| Crystal | E_g (eV) |
|---|---|
| BiNi | 0 |
| Cs₃Bi₂I₆Cl₃ | 2.07 |
| BiAgOS | 1.5 |
| Bi₂Pb | 0 |